Researchers measured C6H14N4O6 (P21/c, along b, 295 K) and found that its linear thermal expansion coefficient is 24 10⁻⁶/K.

Researchers measured Ti0.911Nb0.089 (Cmcm, orthorhombic alpha'' martensite, 323 to 873 K) and found that its linear thermal expansion coefficient is 13.8 10⁻⁶/K.